SiP (E_g = 1.71 eV) is a semiconductor. LiCoPO4 is a wide-gap material whose band gap is 4.6 eV.